Consider hafnium dioxide, which has a band gap of 5.8 eV.

Cesium hafnium chloride (Cs2HfCl6) ($E_g$ = 5.6 eV) is an insulator.

Hafnium trialuminide is a metal, with no band gap.

Ba2Hf0.96Zr1.04S6 is a semiconductor whose band gap is 1.92 eV.